compound	unit cell (measured)
LaSF (P4/nmm, powder)	a = 4.042 Å
UMnH6O3F6 (C2/c, 294 K)	10.23 Å³ per atom
Fe2O3 (Ia-3, powder, cubic bixbyite, 300 K)	a = 9.404 Å
Hf5Sn3 (P63/mcm)	a = 8.376 Å, c = 5.737 Å, 21.79 Å³ per atom
C6BrNF4 (C2/c, 150 K)	14.14 Å³ per atom
PbCO3 (Pnma)	a = 6.146 Å, b = 5.166 Å, c = 8.468 Å, 13.44 Å³ per atom
Gd(IO3)3 (P21/c)	a = 8.761 Å, b = 5.908 Å
Yb2In13Pd6 (C2/m)	20.59 Å³ per atom
Ho2In (P63/mmc, powder)	a = 5.319 Å, c = 6.662 Å
Hf0.2Mo0.2Nb0.2Ta0.2Zr0.2B2 (P6/mmm, hexagonal AlB2 type, 300 K)	a = 3.104 Å, c = 3.382 Å
TiFe0.76Al0.24 (Pm-3m)	a = 3.03 Å
Zn1.69Cu1.28As2O8 (P-1)	a = 5.073 Å, b = 6.669 Å, c = 5.267 Å
LaAsO4 (P21/c)	b = 7.21 Å
FeP (Pna21)	a = 5.193 Å, b = 5.792 Å, c = 3.099 Å, 11.65 Å³ per atom
Na3GdC3O9 (Ama2, 293 K)	a = 9.926 Å, b = 10.992 Å, c = 7.12 Å, 12.14 Å³ per atom
H9C5N3Cl2 (P21/c, 296 K)	10.66 Å³ per atom